Bandgap
- FeSi₄P₄: 1.18 eV
- TaGeSi: 0 eV
- Cu2.03Zn1.04Ge0.66Si0.31Se4: 1.47 eV
- LiSi₂N₃: 6.4 eV